Table 6. Bandgap of some solids
Material	Eg (eV)
Cu1.96Zn0.99Ge0.28Si0.74Se4	1.86
Cd0.37Zn0.63Se	2.23
Co0.6Zn0.4Fe2O4	1.32
MgZn3Te4	2.4
LaMgZn2	0
Cd0.908Zn0.092Te	1.56